Experimental results

Researchers measured Ti0.0833Hf0.0833Ta0.0833Nb0.75 (Im-3m, McMillan) and found that its electron–phonon coupling constant is 0.84. When LuGa3 (Pm-3m, cubic AuCu3-type, McMillan) is measured, the electron–phonon coupling constant is 0.55. When Nb0.9Zr0.1 (Im-3m, McMillan) is measured, the electron–phonon coupling constant is 0.968. When In0.927Te (Fm-3m, McMillan) is measured, the electron–phonon coupling constant is 0.562. When SrSnP (P4/nmm, tetragonal CaGaN type, McMillan) is measured, the electron–phonon coupling constant is 0.55. When NbRuB (Pmma, by McMillan's formula from the critical temperature) is measured, the electron–phonon coupling constant is 0.544. Researchers measured LaRhGe3 (I4mm, body-centred tetragonal, non-centrosymmetric, McMillan) and found that its electron–phonon coupling constant is 0.34. Researchers measured LaRhP (I41md, McMillan) and found that its electron–phonon coupling constant is 0.52. When Nb5Se4 (I4/m, polycrystal, McMillan) is measured, the electron–phonon coupling constant is 0.5. Researchers measured SrIr2 (Fd-3m, by the Allen–Dynes formula, from the critical temperature, on a polycrystal) and found that its electron–phonon coupling constant is 1.17. Researchers measured Ba5In4Bi5 (P4nc, tetragonal, noncentrosymmetric, McMillan) and found that its electron–phonon coupling constant is 0.8. Researchers measured SrPb3 (Pm-3m, by McMillan's formula from the critical temperature, on a polycrystal) and found that its electron–phonon coupling constant is 0.62. Researchers measured LiGa2Ir (Fm-3m, polycrystal, McMillan) and found that its electron–phonon coupling constant is 0.57. When SrGa0.6Al0.4Ge (P6/mmm, McMillan) is measured, the electron–phonon coupling constant is 0.55. Researchers measured RuB2 (Pmmn, polycrystal, McMillan) and found that its electron–phonon coupling constant is 0.37. When TaPtSi (Pnma, polycrystal, McMillan) is measured, the electron–phonon coupling constant is 0.57. Researchers measured Bi2Pd3Se2 (C2/m, polycrystal, McMillan) and found that its electron–phonon coupling constant is 0.49. Researchers measured Sn0.5In0.5Te (Fm-3m, McMillan) and found that its electron–phonon coupling constant is 0.7542. When Zr3Ir (I-42m, polycrystal, McMillan) is measured, the electron–phonon coupling constant is 0.57. When LiPd2Ge (Fm-3m, polycrystal, McMillan) is measured, the electron–phonon coupling constant is 0.56. Researchers measured V0.2Nb0.8 (Im-3m, McMillan) and found that its electron–phonon coupling constant is 0.688. Researchers measured SrIr2 (Fd-3m, McMillan) and found that its electron–phonon coupling constant is 0.84. Researchers measured TaS2 (P63/mmc, McMillan) and found that its electron–phonon coupling constant is 0.49. When Th7Fe3 (P63mc, polycrystal, McMillan) is measured, the electron–phonon coupling constant is 0.59.